Cu2I2Se6 is a semiconductor whose bandgap is 1.95 eV.

E_g(Rb2SnBr5.5I0.5) = 2.29 eV.

Silver periodate is characterized by a bandgap of 1.69 eV.

Tl4PbI6 is a semiconductor. Its bandgap is 2.35 eV.

How wide is the bandgap in vanadium(III) iodide (VI3)? It's 0.7 eV.

Ditellurium iodide (Te2I)'s bandgap is around 0.69 eV.

For zinc iodate (Zn(IO3)2), E_g = 3.9 eV.

BaNbO(IO3)5 (E_g = 3.64 eV) is a wide-gap material.

Thallium selenoiodide possesses a bandgap of approximately 1.86 eV.

The valence and conduction bands of iodine (I) are separated by 1.3 eV.